Sr3Sc2Cu2S2O5 exhibits a band gap of around 3.14 eV.

How wide is the band gap in Zn0.05Cd0.95S? It's 2.48 eV.